The accepted value for the energy gap of Al0.25Ga0.25In0.5P is 2.25 eV. Yttrium(III) phosphide (YP) is characterized by an energy gap of 1.0 eV. YbNi4P2 is metallic, so its energy gap is 0 eV. Another example is KAgPSe3, with an energy gap of approximately 2.39 eV. It takes 1.35 eV to lift an electron across the energy gap of copper selenophosphate. SnP2S6 has a 2.3 eV energy gap. Ca2CdP2 ($E_g$ = 1.98 eV) is a semiconductor. $E_g$(Rb3Ti3P5O20) = 3.54 eV. W3P is a metal, with no energy gap. Another example is BaGe7P12, with an energy gap of approximately 1.6 eV.